FeGa2.466Al0.534
Band gap: 0.35 eV

URuGa
Band gap: 0 eV

strontium gallium sulfide (SrGa2S4)
Band gap: 4.4 eV

cadmium gallate (CdGa2O4)
Band gap: 3.5 eV